Bandgap
- Cu2GeS0.6Se2.4: 1.07 eV
- GeNb2: 0 eV
- Na8Mn2(Ge2Se6)2: 1.95 eV
- Ba3GeTeS4: 2.5 eV
- Sm(FeGe)2: 0 eV
- niobium digermanide: 0 eV
- Ge2Zr: 0 eV
- MnCu2GeSe4: 1.48 eV
- Y3Os4Ge13: 0 eV
- Ag2SrGeS4: 1.73 eV